## Mg0.8Li0.1Sc0.1SiO3 (Pbcn, 295 K)
Experimental results
elastic constant C23: 70 GPa

## BaSO4 (Pnma)
Experimental results
elastic constant C23: 32.76 GPa